As3W2 is a metallic conductor, and has no band gap.

CrFeAs has a band gap of 0 eV. It is a metal.

AgAsS2 is a semiconductor whose band gap is approximately 2.08 eV.

GaAs0.2Sb0.8's band gap is 0.68 eV.

The band gap in Mg3As2 amounts to around 2.6 eV.

How wide is the band gap in RuAsS? It's around 1.2 eV.